Sr2YTaO6 is a wide-gap material with a band gap of 4.7 eV.

The band gap in CoTa2O6 amounts to 3.22 eV.

Ba3Ta2Se9 is a semiconductor whose band gap is about 1.6 eV.

Ta3Pt is metallic, so its band gap is 0 eV.

SrBi2Ta2O9 is known to have a band gap of around 4.0 eV.

K2SrTa2O7's band gap is around 3.8 eV.